Some typical values of the bandgap are 1.8 eV for Cs3BAs2, 2.88 eV for Cs3Sb1.86Bi0.14Cl9, 2.5 eV for CsTl0.9Cl3, 2.02 eV for Cs2FeP2Se6, 2.61 eV for CsYbZnS3 and 1.92 eV for Cs2MgSn3Se8.